The gap is 0 eV for Al2La, 3.13 eV for AgAlS2, 0 eV for Al, 0 eV for Al2Sc, 2.1 eV for CuGa0.3Al0.7O2, 0 eV for Al(FeB)2, 0 eV for NiAl, 0 eV for ZrAl3, 0 eV for AlRu and 0 eV for CeRhAl4Si2.